What is the energy gap of Ga? It has none, as it is a metal.

What is the energy gap of LaGaS₂O? It is around 3.0 eV.

E_g(TlGaSnSe₄) = 1.95 eV.

Consider Ga₂Sn₂S₅, which has an energy gap of 2.14 eV.